The valence and conduction bands of cobalt orthogermanate are separated by 3.16 eV. For Li2HgGeSe4, E_g = 2.27 eV. What is the bandgap of Cu2MnGeS4? It is approximately 2.21 eV. UGe3 is a metallic conductor, and has no bandgap. Ta5Ge3 has a bandgap of 0 eV. It is a metal. Ca2Ge7O16 exhibits a bandgap of around 5.5 eV.